{"formula": "Na3LaMn3As3O15 (P63/m, 293 K)", "source": "measured", "unit cell": "a = 11.17 Å, c = 6.03 Å, 13.0 Å³ per atom"}
{"formula": "Ta2Cd2O7 (Fd-3m)", "source": "measured", "unit cell": "a = 10.38 Å, 12.7 Å³ per atom"}
{"formula": "Fe (Im-3m)", "source": "measured", "unit cell": "a = 2.87 Å, 11.8 Å³ per atom"}
{"formula": "RbTe (Pbam, powder)", "source": "measured", "unit cell": "a = 11.15 Å, b = 5.85 Å, c = 4.82 Å"}
{"formula": "VN (Fm-3m, powder)", "source": "measured", "unit cell": "a = 4.14 Å"}
{"formula": "Cu2Hg2SF6 (Fd-3m)", "source": "measured", "unit cell": "a = 10.73 Å, 14.1 Å³ per atom"}
{"formula": "CaPtF6 (R-3)", "source": "measured", "unit cell": "a = 5.24 Å, c = 14.78 Å, 14.6 Å³ per atom"}
{"formula": "Na2Ge4O9 (P-3c1, 295 K)", "source": "measured", "unit cell": "a = 11.32 Å, c = 9.69 Å, 12.0 Å³ per atom"}
{"formula": "C4H10N4O2 (P21/c, 295 K)", "source": "measured", "unit cell": "a = 4.88 Å, b = 5.2 Å"}
{"formula": "Zr2Ir (I4/mcm, polycrystal)", "source": "measured", "unit cell": "a = 6.51 Å"}
{"formula": "C6H2N3Br3 (P21/c, 80 K)", "source": "measured", "unit cell": "15.9 Å³ per atom"}
{"formula": "TaSe2 (P63/mmc)", "source": "measured", "unit cell": "a = 3.43 Å, c = 12.71 Å, 21.6 Å³ per atom"}
{"formula": "Hg5Cl2O4 (Ibam)", "source": "measured", "unit cell": "a = 6.02 Å, b = 11.5 Å, c = 11.75 Å, 18.5 Å³ per atom"}
{"formula": "RbNa3SnO4 (I41/a)", "source": "measured", "unit cell": "a = 12.8 Å, c = 15.11 Å, 17.2 Å³ per atom"}
{"formula": "Ba0.89Sr0.11TiO3 (P4mm, 295 K)", "source": "measured", "unit cell": "a = 3.99 Å, c = 4.01 Å"}
{"formula": "BaCo4Sb10Sn2 (Im-3, filled skutterudite, 300 K)", "source": "measured", "unit cell": "a = 9.15 Å"}